| Material | $E_g$ (eV) |
|---|---|
| CoTa₂O₆ | 3.22 |
| Co₂B | 0 |